- BAs (F-43m, 295 K): thermal conductivity of the isotopically enriched crystal (lab-measured) 1420 W/(m K)